- FeRh (Pm-3m, film, 376 K): Out-of-plane strain (positive is expansion; c from 3.0188 to 3.0315 A) caused by an added average in-plane strain of -0.30% (compressive) in a (001) film at 376 K; the strain also switches the film from ferromagnetic to antiferromagnetic: value (experimental) 0.42 %
- Ta2NiS5 (Cmcm, 15 K): Relative frequency increase of the lowest B2g Raman mode of Ta2NiS5 (Ta shear along a) under 0.25% uniaxial, not biaxial, tensile strain along the a axis in the (010) plane, at 15 K (positive means hardening): value (experimental) 5.5 %
- C (Fd-3m): Fraction of dilute implanted Ge atoms that sit on substitutional carbon sites in diamond after room-temperature implantation, without annealing (about 20% sit in the split-vacancy site). The substitutional fraction rises to 85-96% on implanting or annealing at up to 900 C: value (experimental) 45 %
- BeS (F-43m, powder, 295 K): Volume decrease of BeS on going from zinc blende to the NiAs type at the pressure-induced transition (onset 59 GPa on loading, room temperature); positive means the NiAs type is smaller: value (experimental) 11 %
- NaCoF3 (Pnma, along b): relative change of the static permittivity along b caused by antiferromagnetic ordering below 74 K: value (experimental) -1.3 %
- Ag (Fm-3m): Approximate size of the difference between the Mn-Ag nearest-neighbour distance in quenched Ag-Mn solid solutions (each of five alloys, 6-24 at.% Mn) and the Ag-Ag distance in pure silver at the same temperature; magnitude only, the sign is not stated in the abstract: value (experimental) 2 %
- Ba(FeAs)2 (I4/mmm, powder): Relative shortening of the c axis of tetragonal BaFe2As2 from ambient pressure to 6.5 GPa; positive means contraction: value (experimental) 3.66 %
- Co2P (P-62m, powder): Greatest decrease in the unit-cell volume of hexagonal (Co,Ni)2P as Co replaces Ni, over the solid solution's range from Ni2P to about 75 mol% Co2P (positive means the Co-rich cell is smaller, so Ni expands it): value (experimental) 2.3 %
- SiB3 (Imma, 100 K): Expansion of lattice constant a (about 8.4 Å) relative to undoped β-SiB3 when Ge replaces 19.4% of the Si atoms (not B); positive is longer: value (experimental) 0.16 %
- YTaO4 (C2/c, powder, C2/c setting): Size (unsigned) of the relative change in c of the authors' I2/a cell (not the C2/c setting), the largest of the three axes, on replacing all Ta by Nb, from YTaO4 to YNbO4; the change is nearly linear in Nb content: value (experimental) 0.517 %
- GaN (P63mc, film): Increase of the second-neighbour Er-Ga distance (3.23 to 3.26 A) in GaN with under 0.4% Er over the Ga-Ga distance in undoped GaN (positive: longer): value (experimental) 2 %
- Bi (R-3m, (10-11) face, 113 K): Relaxation of the spacing between atomic layers 4 and 5 at the clean Bi (10-11) surface (rhombohedral (100), terminated by the short spacing), as a percentage of the bulk long spacing of 1.98 A; positive is an expansion; uncertainty 2.2 points: value (experimental) 15.3 %